Silver chloride (AgCl) has a wider forbidden gap (3.2 eV) than Cd2P3Cl (1.87 eV).

RhTeCl is a semiconductor. Its forbidden gap is 0.7 eV.

The accepted value for the forbidden gap of KBa2SnS4Cl is about 2.3 eV.